Some typical values of the energy gap are 1.55 eV for Cu2PbGeS4, 2.57 eV for PbGeS3, 1.33 eV for CuPbAsS3, 4.3 eV for PbSeO4, 3.8 eV for PbTa4O11, 2.94 eV for Ca2PbO4, 3.4 eV for CsPb2Br5, 2.14 eV for Pb3O4, 2.39 eV for Pb2V2Se2O11 and 0.48 eV for AgPbBiSe3.